For CdSe, the band gap is 1.74 eV.

The band gap of Pb7Bi4Se13 (0.29 eV) is narrower than that of Ba(CuSe)2 (1.63 eV).

TbMo6Se8 is a metal, with no band gap.